AgPbBiSe3 is characterized by a forbidden gap of 0.48 eV.

CsAgSe4 and silver aluminate (AgAlO2) have forbidden gaps of 1.63 and 2.95 eV, respectively.

The valence and conduction bands of AgInGeSe4 are separated by 1.58 eV.

AGGS is a semiconductor with a forbidden gap of 2.8 eV.

Another example is silver orthothiophosphate, with a forbidden gap of 2.43 eV.